Some typical values of the band gap are 2.19 eV for Rb2TiCu2S4 and 4.84 eV for RbH3(SeO3)2.